{"formula": "Cl4GaLi (P21/c, as the activation energy of local diffusion, from 100 to 400 K, by muon-spin spectroscopy, on a powder, for Li)", "source": "experimental", "migration barrier [eV]": 0.479}
{"formula": "Mg(ScSe2)2 (Fd-3m, give or take 0.09, for local, short-range jumps of Mg ions, from 320 to 400 K, by NMR relaxometry, on a powder, for Mg)", "source": "experimental", "migration barrier [eV]": 0.37}
{"formula": "PbF2 (Pnma, for the motion of a vacancy, for F)", "source": "experimental", "migration barrier [eV]": 0.36}